Reported measurements

[experimental] W (Im-3m, film): Size of the total (spin plus orbital) 5d moment induced per W atom, averaged over the W layer and aligned antiparallel to the Fe moment, in an Fe/W multilayer with 3 monolayers of W per period (approximate; the source gives neither the Fe thickness nor the interface orientation): value = 0.2 muB per W atom